$E_g$(AlF3) = 11.0 eV. For ZrAl, the band gap is zero. For Ti2AlC, the band gap is zero. For Nb4AlC3, the band gap is zero. Another example is CuAl0.75Ga0.25O2, with a band gap of around 3.17 eV. Al0.08In1.92Se3 is characterized by a band gap of 1.8 eV. What is the band gap of NaAl(MoO4)2? It is approximately 4.5 eV. Ca5Al2Sb6 is a semiconductor. Its band gap is about 0.5 eV. What is the band gap of CaMg2AlN3? It is 3.54 eV. LaAlO3 possesses a band gap of 5.6 eV.